Experiment gives Sr2NiO2Cu2Se2 (I4/mmm, powder, tetragonal Sr2Mn3Sb2O2 type, 300 K) a unit cell of a = 4.026 Å, c = 18.406 Å. Experiment gives RbMgF3 (P63/mmc, 6-layer polytype, 301 K) a unit cell of a = 5.837 Å, c = 14.209 Å. Experiment gives BaSm2Te4 (Pnma, 153 K) a unit cell of a = 13.688 Å, b = 4.515 Å, c = 16.343 Å. Experiments find that Tl2B4O7 (P-1) has a unit cell of 13.35 Å³ per atom. Experiments find that EuRh2As2 (I4/mmm) has a unit cell of a = 4.067 Å, c = 11.319 Å. Experiments find that Cr3Mo2 (Im-3m) has a unit cell of a = 3.007 Å. Experiments find that C6H14N2O10 (P-1, 93 K) has a unit cell of a = 4.731 Å, b = 7.883 Å, c = 8.059 Å. Experiment gives Ca0.8Mg0.2CrSi4O10 (P4/ncc) a unit cell of a = 7.363 Å, c = 15.098 Å. Experiment gives YbPt2Sn (P63/mmc, powder, 295 K) a unit cell of a = 4.486 Å, c = 8.888 Å. Experiment gives Al3V (I4/mmm, powder) a unit cell of a = 3.777 Å, c = 8.324 Å. Experiment gives H7C3SN2 (P-1, 123 K) a unit cell of 10.35 Å³ per atom. Experiments find that Ba3NbFe3Si2O14 (P321, powder, langasite, trigonal, 300 K) has a unit cell of c = 5.235 Å. Experiment gives Mn2FeNbO6 (R3c, 298 K) a unit cell of a = 5.274 Å, c = 13.934 Å. Experiment gives SrFePO4F2 (P21/c) a unit cell of 12.12 Å³ per atom. Experiment gives GdCuS2 (P21/c) a unit cell of a = 6.439 Å, b = 7.04 Å, c = 6.739 Å. Experiments find that La2Si3Ni (P6/mmm) has a unit cell of c = 4.375 Å. Experiment gives Na2CoSe2O (R-3m, trigonal layered, alternating Na2O and CoSe2 layers, hexagonal setting) a unit cell of a = 3.516 Å, c = 28.745 Å. Experiments find that HgBi2S4 (C2/m, powder) has a unit cell of a = 14.168 Å, b = 4.053 Å, c = 13.972 Å. Experiments find that LuIr2 (Fd-3m) has a unit cell of a = 7.443 Å, 17.18 Å³ per atom. Experiment gives MnNi3 (Pm-3m) a unit cell of a = 3.593 Å, 11.60 Å³ per atom. Experiment gives SrFe2P4O14 (P-1, 298 K) a unit cell of 12.15 Å³ per atom. Experiment gives ErNi2B2C (I4/mmm, 295 K) a unit cell of a = 3.502 Å, c = 10.558 Å. Experiment gives Sr2Fe2S2OF2 (I4/mmm, 293 K) a unit cell of a = 4.04 Å, c = 17.998 Å, 16.32 Å³ per atom. Experiments find that K2CrO4 (Pnma) has a unit cell of a = 7.61 Å, b = 5.92 Å, c = 10.4 Å, 16.73 Å³ per atom.